Eg(zinc disulfide (ZnS2)) = 2.7 eV.

Pb7S2Br10 exhibits a band gap of about 2.0 eV.

Take the band gap of CuBiS2 to be 1.65 eV.

RbBiS2 is a semiconductor with a band gap of 1.36 eV.

The band gap of Sr2SiS4 is approximately 4.35 eV.

Take the band gap of arsenic(II) sulfide to be 2.5 eV.